| Crystal | Eg (eV) |
|---|---|
| LiGa0.55In0.45Te2 | 1.84 |
| In₆S₇ | 0.64 |
| CuInGeSe₄ | 1.26 |
| In0.7Ga0.3As | 0.58 |
| Cd(InTe₂)₂ | 1.15 |
| AgInGeSe₄ | 1.58 |
| In₃Sn | 0 |
| BaIn₂O₄ | 2.8 |
| ZnIn₂S₄ (hexagonal) | 2.29 |
| InAs0.81P0.19 | 0.56 |